CuBiSCl₂ is a semiconductor. Its energy gap is 1.44 eV. AgBi₂ has no energy gap: it is a metal.